UPS is a metal (E_g = 0 eV).

CdGeP2 is a semiconductor with a band gap of around 1.8 eV.

Na3PS4 possesses a band gap of about 4.05 eV.

The band gap of SrPt3P is 0 eV, as it is metallic.

E_g(Rb4GeP4Se12) = 2.0 eV.

Tl3PS4 exhibits a band gap of around 2.2 eV.